Experimental results

formula & method & value [10^-4 per kbar] \\
\hline
Co (P63/mmc): Relative change of the saturation magnetization per unit mass of Co with hydrostatic pressure, d ln(sigma)/dp, measured directly at room temperature (negative: the moment falls under compression) & experiment & -2.18 \\